For Ti0.993V0.007O2, Eg = 3.18 eV.

LuRhO3 is known to have an energy gap of approximately 2.2 eV.

The energy gap in La2MnNiO6 amounts to 1.4 eV.

Consider Ca2PbO4, which has an energy gap of approximately 2.94 eV.

The energy gap of K2Fe4O7 is 1.44 eV.

Ba2B5O9Cl is an insulator with an energy gap of 6.56 eV.

Sr2MgMoO6 is a semiconductor whose energy gap is 2.7 eV.

The energy gap of Tb2O3 is around 3.8 eV.

Sr2CdTeO6 is characterized by an energy gap of 3.8 eV.

The accepted value for the energy gap of LaScO3 is 6.0 eV.